LiMgP0.83V0.17O4
Energy gap: 3.9 eV

H4Pb3C4Br4O4
Energy gap: 3.71 eV

CsTaWO6
Energy gap: 3.5 eV

ScV0.1P0.9O4
Energy gap: 4.24 eV

ytterbium manganite (YbMnO3)
Energy gap: 1.35 eV

tetrapotassium hexaniobate
Energy gap: 3.3 eV

Zn3V2TeO10
Energy gap: 2.96 eV

Si6O3H6
Energy gap: 2.6 eV

Ca3Mn2O7
Energy gap: 1.29 eV

silver molybdate (Ag2MoO4)
Energy gap: 3.38 eV